Consider barium copper sulfur fluoride (BaCuSF), which has a forbidden gap of 3.2 eV.

Consider Bi₇O₅F₁₁, which has a forbidden gap of approximately 4.05 eV.

The accepted value for the forbidden gap of gallium fluoride is about 9.8 eV.

LaFS0.51Se0.49 is a semiconductor with a forbidden gap of 2.35 eV.